RuGe is a narrow-gap material whose band gap is around 0.15 eV.

RuTi is metallic, so its band gap is 0 eV.

RuTe2 has a band gap of 0.25 eV.

What is the band gap of Ru2YZn20? It has none, as it is a metal.

What is the band gap of Y3Ru4Ge13? It has none, as it is a metal.

CeRu4P12 is known to have a band gap of 0.08 eV.